Eg(Li2BaSiSe4) = 2.47 eV.

What is the bandgap of NdPt3Si? It has none, as it is a metal.

The bandgap of rhenium monosilicide (ReSi) is 0 eV, as it is metallic.

For cerium disilicide (CeSi2), the bandgap is zero.

Li2ZnSiS4 is a wide-gap material whose bandgap is approximately 3.9 eV.

CeRuSiH is a metallic conductor, and has no bandgap.

CeRh2Si2 has a bandgap of 0 eV. It is a metal.

Cu2MgSiS4 is known to have a bandgap of 3.2 eV.

What is the bandgap of hafnium disilicide? It has none, as it is a metal.

KYbSiS4's bandgap is 2.34 eV.